The accepted value for the band gap of Pb0.4Ca0.3Sr0.3MoO4 is approximately 3.4 eV.

CaHg is a metal ($E_g$ = 0 eV).

The conduction band of CaGa2S4 lies 4.2 eV above its valence band.

The valence and conduction bands of Ca5As2(NH)2 are separated by 2.01 eV.

Ba0.928Ca0.072Si2 exhibits a band gap of around 1.17 eV.

Ca2Os2O7 has a band gap of 0.24 eV.

The valence and conduction bands of CaAl2S4 are separated by approximately 4.63 eV.

The band gap of Ca3Ir4Ge13 is 0 eV, as it is metallic.

Ca3Ge13Rh4 is a metal ($E_g$ = 0 eV).

Ca5Bi2(NH)2 ($E_g$ = 0.94 eV) is a semiconductor.